Sr(ZnN)2 has a 1.6 eV band gap. SrTiO3 is characterized by a band gap of approximately 3.2 eV. For SrPt3P, the band gap is zero. SrPtGe3 is a metallic conductor, and has no band gap. The conduction band of SrHfO3 lies 6.1 eV above its valence band. For SrNi2P2, the band gap is zero.